Reported measurements

Mn (I-43m, polycrystal, 773 K): Solubility limit of Zn in alpha-Mn at 500 °C: Zn content of the alpha phase in equilibrium with beta-Mn (which holds 12.1 at.% Zn) by measurement -> value 0.7 at.% Zn